Measured properties

LaGaO3 (Pnma, Pbnm setting): Pr fraction x in La1-xPrxGaO3 at which the two short orthorhombic axes (a and b in the Pbnm setting) become equal and the cell is pseudo-tetragonal; with rising x, Pbnm a and c and the volume shrink while b stays almost constant by measurement -> value 0.51 Pr fraction x on the La site